| Compound | Energy gap (eV) |
|---|---|
| K2Ag2SnSe4 | 1.8 |
| Pb0.8Sn0.2Te | 0.2 |
| SnZr0.58Ti0.42Se3 | 0.78 |
| AgIn0.95Sn0.05O2 | 2.05 |